Ga0.75In0.25Sb
Bandgap: 0.5 eV

Zn0.24Ga0.76N0.76O0.24
Bandgap: 2.78 eV

zinc gallium telluride (ZnGa2Te4)
Bandgap: 1.35 eV

RbGaGeS4
Bandgap: 3.26 eV